The band gap is 1.07 eV for LaOMnAs, 0 eV for AsRh, 0.9 eV for ZnAs, 2.5 eV for AsSBr, 1.45 eV for SiAs, 2.0 eV for Ag3AsS3, 0.65 eV for KSnAs, 0 eV for LaRu4As12, 1.08 eV for Tl2Sn(AsSe3)2 and 0 eV for UAs2.